CsSnI₂Br has a 1.4 eV band gap. The band gap in Cd₂P₃I amounts to 1.74 eV. BiBr0.5I0.5 is a narrow-gap material with a band gap of 0.1 eV. Iodine's band gap is 1.3 eV. Take the band gap of rubidium iodate to be around 4.0 eV. Consider silver orthoperiodate, which has a band gap of 1.4 eV. Another example is antimony triiodide (SbI₃), with a band gap of about 2.3 eV. Caesium germanium iodide is characterized by a band gap of 1.6 eV. The band gap of CsNiI₃ is about 1.47 eV. The band gap in Ba1.764H2.529I amounts to 3.1 eV.